AgTe4Au has a forbidden gap of 0 eV. It is a metal. AuIn5Te8 exhibits a forbidden gap of approximately 0.77 eV. Au5Sn is a metallic conductor, and has no forbidden gap. Rb2Au2I6 is a semiconductor. Its forbidden gap is about 1.11 eV. The accepted value for the forbidden gap of CsAu is 2.5 eV. The forbidden gap of EuAuAs is 0 eV, as it is metallic.